For KZn₂BO₃Br₂, $E_g$ = 5.93 eV. For K₂Au₄CdS₄, $E_g$ = 2.79 eV.